| Crystal | Gap (eV) |
|---|---|
| KTaN₂ | 2.5 |
| KSnAsS₅ | 2.11 |
| K₂Hg₆S₇ | 1.51 |
| KAg₂PS₄ | 2.92 |
| KB₃P₂S₁₀ | 3.49 |
| K₂La₂Ti₃O₁₀ | 3.6 |
| KGaGeSe₄ | 2.32 |
| KAg₃Se₂ | 1.0 |
| K₂PdBr₄ | 1.82 |
| KSnSb | 0.54 |